The energy gap is 3.09 eV for Ba3Sc2Cu2Se2O5, 3.9 eV for Ba2WO5, 2.57 eV for Ba2AlSbS5, 5.9 eV for BaTeH2(OF2)2, 0 eV for BaOs4Sb12, 1.9 eV for BaMnSnS4, 4.43 eV for Ba2Si5N8, 1.3 eV for BaSi2, 1.77 eV for BaCdGeSe4 and 2.62 eV for BaIn2Se4.